| Material | E_g (eV) |
|---|---|
| Cu₂PbO₂ | 1.7 |
| Ce₂O₃ | 2.4 |
| NdFeO₃ | 2.06 |
| CaTa₄O₁₁ | 4.4 |
| Ag₂SO₄ | 3.86 |
| MgWO₄ | 4.06 |